Band gap
- Rb1.54Cu0.77Ti7.23O16: 2.35 eV
- Ba5Ta4O15: 3.9 eV
- Cs2Nb4O11: 3.7 eV
- Sb4Cl2O5: 3.4 eV
- Bi12TiO20: 3.1 eV
- Sr3SiO: 0.84 eV